The band gap of Ca5In2Sb6 is approximately 0.64 eV.

Another example is Nd4InSbS9, with a band gap of 2.12 eV.

Ga0.877In0.123As0.112Sb0.888 possesses a band gap of about 0.58 eV.

The band gap in AgInTe2 amounts to 0.96 eV.